| Material | Forbidden gap (eV) |
|---|---|
| lanthanum scandate (LaScO₃) | 6.0 |
| Sc₆OsTe₂ | 0 |
| PtSc | 0 |
| Ba₂SrSc₂Cu₂S₂O₅ | 3.12 |